The forbidden gap of zinc germanium phosphide (ZnGeP₂) is approximately 2.2 eV.

Take the forbidden gap of aluminum phosphide to be 2.45 eV.

SrP₂ possesses a forbidden gap of approximately 1.3 eV.

Indium phosphide (InP) has a forbidden gap of 1.35 eV.

YbNi₄P₂ is a metallic conductor, and has no forbidden gap.

For osmium diphosphide, $E_g$ = 1.2 eV.